H15RhN5Cl3 (Pnma) by measurement -> unit cell a = 13.36 Å, b = 10.46 Å, c = 6.741 Å, 9.81 Å³ per atom
Nb0.885B2 (P6/mmm, 295 K) by measurement -> unit cell a = 3.104 Å, c = 3.317 Å
Mn5H8S3O16 (P21/m, 293 K) by measurement -> unit cell 10.86 Å³ per atom
ScInPtAu (Fm-3m) by measurement -> unit cell a = 6.601 Å
EuGa2Te4 (Imma, 295 K) by measurement -> unit cell c = 6.719 Å
ZnH8C6N2Cl2O2 (Pc, 296 K) by measurement -> unit cell 12.05 Å³ per atom
AgC3O2N4H3 (P-1, 293 K) by measurement -> unit cell 10.69 Å³ per atom
MgH16C6S6N6O6 (P-1, 298 K) by measurement -> unit cell 11.76 Å³ per atom
IrTe2 (P-1, 20 K) by measurement -> unit cell a = 3.949 Å, b = 6.645 Å, c = 14.405 Å
Ag6Ge2O7 (P21) by measurement -> unit cell 14.50 Å³ per atom
Zn0.58Ni0.44Pt0.98 (P4/mmm, nanostructure) by measurement -> unit cell c = 3.521 Å
SiO2 (C2/c, coesite (monoclinic)) by measurement -> unit cell a = 7.136 Å, b = 12.369 Å, c = 7.174 Å
CsFeF4 (P4/nmm) by measurement -> unit cell a = 7.79 Å, c = 6.55 Å
NbSe2 (P63/mmc, powder) by measurement -> unit cell a = 3.445 Å
Rb2TbGaSi4O12 (C2/c, 293 K) by measurement -> unit cell 15.33 Å³ per atom
Bi0.86Sb0.14 (R-3m, 130 K) by measurement -> unit cell a = 4.522 Å, c = 11.795 Å
ZnP2C12O7 (P21) by measurement -> unit cell 15.85 Å³ per atom
Cr0.6Mn0.6Fe0.6Co0.6Ni0.6O4 (Fd-3m, cubic spinel) by measurement -> unit cell a = 8.354 Å
ZrRh (Pm-3m) by measurement -> unit cell a = 3.295 Å, 17.89 Å³ per atom
NaSmGeO4 (Pna21) by measurement -> unit cell a = 11.7 Å, b = 5.27 Å, c = 6.5 Å, 14.31 Å³ per atom
ScIrGe (Pnma, powder) by measurement -> unit cell a = 6.453 Å
Ba0.78Ca0.22TiO3 (P4mm, 295 K) by measurement -> unit cell a = 3.963 Å, c = 4.007 Å
K3HSe2O8 (C2/c) by measurement -> unit cell 15.53 Å³ per atom
Ce2Mn3Cu9As7 (P-6, 173 K) by measurement -> unit cell a = 9.923 Å, c = 3.991 Å